Table 9. Band-gap energy of some solids
Material	E_g (eV)
HfSe3	1.02
La4Se3O4	1.89
BaSe3	1.6
TlNi2Se2	0